| Compound | Bandgap (eV) |
|---|---|
| CeNi2B2C | 0 |
| B4NdRh4 | 0 |
| B2S3 | 3.7 |
| Mo5SiB2 | 0 |